The conduction band of RbIO3 lies 4.0 eV above its valence band. RbAgSe4 and Rb2PdC2 have band gaps of 1.58 and 2.77 eV, respectively. Take the band gap of RbTaN2 to be about 2.5 eV.